Iron diphosphide's band gap is approximately 0.37 eV.

It takes 0.43 eV to lift an electron across the band gap of Fe0.17ZrSe2.

The band gap of Sm(FeGe)2 is 0 eV, as it is metallic.

NaFe(WO4)2 exhibits a band gap of approximately 2.3 eV.

LaFeSiH is metallic, so its band gap is 0 eV.

What is the band gap of Fe2Ge2La? It has none, as it is a metal.

For iron germanide, the band gap is zero.

Iron disilicide and yttrium iron garnet (Y3Fe5O12) have band gaps of 0.85 and 2.8 eV, respectively.

Take the band gap of In2FeS4 to be 1.38 eV.